Table 9. Band gap of some solids
Material	$E_g$ (eV)
NbRh	0
HfNb	0
ZrNb6	0
Pb3MgNb2O9	3.41
MnNb3S6	0
LiNb0.94Ta0.06O3	3.87